Q: What unit cell has been measured for LiFeAs (P4/nmm, 100 K)?
A: a = 3.768 Å, c = 6.315 Å, 14.94 Å³ per atom.

Task: give the experimental result for Co2TiSn (Fm-3m, L2_1 full Heusler).
Answer: unit cell a = 6.07 Å